AsP exhibits a bandgap of around 0.23 eV.

For Cu₃AsSe₄ (I-42m), the bandgap is 0.88 eV.

What is the bandgap of As₃W₂? It has none, as it is a metal.

The accepted value for the bandgap of As0.41P0.59 is about 0.19 eV.

Going from Ga0.938In0.062As0.059Sb0.941 to K₂SnAs₂S₆, the bandgap rises from 0.64 eV to 1.89 eV.